Experimental results

MnPt3 (Pm-3m): Approximate Co fraction x at which the ferromagnetic Curie temperature of ordered Mn1-xCoxPt3 passes through its minimum as Co replaces Mn (alloys with x = 0.25, 0.4, 0.5, 0.6 and 0.75 measured) | lab-measured | value 0.5 Co fraction x on the Mn site